Table 9. Band-gap energy of some solids
Material	E_g (eV)
Li0.6Ag0.4GaS2	3.4
Ca₂Sb₂O₂S₃	2.36
RuS1.90	1.25
RbCuZrS₃	1.44